Ni3V2O8 (Cmce, into an incommensurate order, by neutron diffraction, on a powder and a single crystal) by measurement -> Néel temperature 9.1 K
FeAs (Pnma, by neutron diffraction, on a single crystal) by measurement -> Néel temperature 69.6 K
Rh3Sm7 (P63mc, by magnetic and transport measurements, on a single crystal) by measurement -> Néel temperature 54 K
BaHo2O4 (Pnma, roughly, from the heat capacity, on single crystals) by measurement -> Néel temperature 1.2 K
Dy2Ge2Mg (P4/mbm) by measurement -> Néel temperature 24 K
FePO4 (Pnma, by neutron diffraction, on a powder) by measurement -> Néel temperature 125 K
Li2CuO2 (Immm, by susceptibility and heat capacity, on a single crystal) by measurement -> Néel temperature 9 K
Er2BiO2 (I4/mmm, from a kink in the magnetisation, on a powder) by measurement -> Néel temperature 3 K
CaIrO3 (Cmcm) by measurement -> Néel temperature 115 K
NaFeAs (P4/nmm, in an orthorhombic phase that forms below 56 K, by neutron diffraction, on single crystals) by measurement -> Néel temperature 42 K
Mn3TeO6 (R-3, roughly, by magnetic susceptibility, on a single crystal and a polycrystal) by measurement -> Néel temperature 23 K
TbOs2Si2 (I4/mmm, of the Tb moments, by neutron diffraction, for Tb) by measurement -> Néel temperature 45 K
SmSbTe (P4/nmm, give or take 0.2, by magnetic susceptibility, on single crystals) by measurement -> Néel temperature 3.7 K
Ba2Mn3Sb2O2 (I4/mmm, roughly, for Mn in the MnSb₄ layers, by neutron diffraction, on a single crystal) by measurement -> Néel temperature 314 K
ZnMn2O4 (I41/amd, for two-dimensional order, by neutron diffraction, on a single crystal) by measurement -> Néel temperature 64.5 K
EuCr2As2 (I4/mmm, give or take 40, of the Cr moments, by neutron diffraction, for Cr) by measurement -> Néel temperature 680 K
CeInAg2 (Fm-3m, by neutron diffraction) by measurement -> Néel temperature 2.5 K
C3Cr2Ho2 (C2/m, of the Ho moments, by neutron diffraction, on a powder, for Ho) by measurement -> Néel temperature 14 K
CoO6U2 (P321, by magnetic susceptibility and specific heat) by measurement -> Néel temperature 32.5 K
YbPtIn (P-62m, roughly, by specific heat and resistivity, on a single crystal) by measurement -> Néel temperature 3.4 K
LiCu2O2 (Pnma, roughly, the upper of two transitions, by neutron diffraction, on a single crystal) by measurement -> Néel temperature 24.5 K
Ce2Ge5Ir3 (Ibam, by magnetic susceptibility, on a polycrystal) by measurement -> Néel temperature 9.5 K
GdCu2 (Imma, from the magnetic susceptibility, on a single crystal) by measurement -> Néel temperature 40 K
KCuF3 (I4/mcm) by measurement -> Néel temperature 39 K